MoWS4 is a semiconductor with an energy gap of 1.4 eV.

NiWO4 is a semiconductor whose energy gap is about 2.97 eV.

VTa3S6 is a metallic conductor, and has no energy gap.

Take the energy gap of CrVO4 to be around 2.6 eV.

MoVC has an energy gap of 0 eV. It is a metal.

V5Si3 is a metal, with no energy gap.